It takes about 3.17 eV to lift an electron across the forbidden gap of Na₂In₂GeS₆.

The forbidden gap of HfS1.81Te0.19 is 0.88 eV.